The conduction band of Zn2InGaO5 lies 3.23 eV above its valence band. InSbSe3 is characterized by a gap of approximately 1.1 eV. The gap of In0.821Ga0.179As is about 0.54 eV. Consider indium mononitride, which has a gap of about 0.7 eV. Take the gap of thallium indium selenide (TlInSe2) to be about 1.21 eV. The gap of Ba3In2Cu2Se2O5 is approximately 1.32 eV. It takes 2.58 eV to lift an electron across the gap of CdGaInS4. AgIn5S8 is known to have a gap of 1.8 eV. Zn3GaInS6 possesses a gap of 3.26 eV. Al0.9In1.1Se3 has a 2.3 eV gap.